Reported measurements

Measurements on VPb2Se2ClO8 (P21, 293 K) yield a unit cell of 15.7 Å³ per atom. Measurements on ZrSe2 (P-3m1, powder, 1T trigonal) yield a unit cell of a = 3.77 Å, c = 6.13 Å. Measurements on MgWO4 (P2/c, 293 K) yield a unit cell of c = 4.93 Å. By experiment, one obtains for Nd2Mn3Cu9P7 (P-6, 173 K) a unit cell of a = 9.64 Å, c = 3.84 Å, 14.7 Å³ per atom. By experiment, one obtains for BaC2O5N4H6 (P21/c, 200 K) a unit cell of 10.7 Å³ per atom. By experiment, one obtains for U2V2O11 (P21/c) a unit cell of 15.7 Å³ per atom. By experiment, one obtains for Ba4Si3Br2 (P21/c) a unit cell of 31.8 Å³ per atom. By experiment, one obtains for Ge0.883Sn0.117 (Fd-3m) a unit cell of a = 5.76 Å. By experiment, one obtains for BaPuO3 (Pnma) a unit cell of a = 6.19 Å, b = 8.74 Å, c = 6.22 Å, 16.8 Å³ per atom. Measurements on Ba2HfF8 (Pnma, 301 K) yield a unit cell of c = 11.88 Å. By experiment, one obtains for Cr1.84Mn0.16GaC (P63/mmc) a unit cell of a = 2.89 Å, c = 12.61 Å. By experiment, one obtains for Tl2Ni4P4O15 (C2/c) a unit cell of 12.8 Å³ per atom.